Some typical values of the band gap are 13.7 eV for LiF, 2.2 eV for AgF2, 2.23 eV for LaFS0.11Se0.89, 4.31 eV for Sn3PO4F3, 3.0 eV for ThNF, 7.0 eV for ZnF2, 8.2 eV for InF3, 2.8 eV for LaSF, 3.62 eV for Sn3PO5F and 9.6 eV for K2SiF6.